Take the forbidden gap of NaSnAsS4 to be approximately 2.17 eV. BaRu2As2 is a metal, with no forbidden gap. For Yb2Ni12As7, the forbidden gap is zero. AsHfOs is a metallic conductor, and has no forbidden gap.